For Al0.28In1.72Se3, the forbidden gap is about 2.0 eV.

CuAlS2 has a forbidden gap of around 3.5 eV.

It takes 8.9 eV to lift an electron across the forbidden gap of Be3Al2Si6O18.

E_g(AgAlSnSe4) = 1.85 eV.

TaNi2Al is a metal, with no forbidden gap.

Ca3AlSb3 is known to have a forbidden gap of 0.65 eV.

With a forbidden gap of 9.4 eV, Al2SiO5 is an insulator.

CoAl is metallic, so its forbidden gap is 0 eV.

What is the forbidden gap of Cu2MnAl? It has none, as it is a metal.

Al2Ru is a narrow-gap material whose forbidden gap is approximately 0.3 eV.